| Compound | E_g (eV) |
|---|---|
| Ce₂Rh₃Si₅ | 0 |
| Ce₅Rh₄ | 0 |
| CeRh₂Si₂ | 0 |
| Ce₆Si₄S₁₇ | 2.56 |